| Material | Eg (eV) |
|---|---|
| Cu(NCS)2 | 1.3 |
| Cu2ZnSn0.8Si0.2Se4 | 1.3 |